The energy gap is 2.12 eV for CsZnErTe3, 0 eV for Ru2UZn20, 4.5 eV for Zn3Ta2O8 and 2.1 eV for ZnSc2S4.